CuFeO2 is a semiconductor whose band gap is about 1.5 eV.

$E_g$(Cu2ZnSiTe4) = 1.47 eV.

Cu3V2O8 possesses a band gap of 2.0 eV.

The band gap of CuCo2S4 is 0 eV, as it is metallic.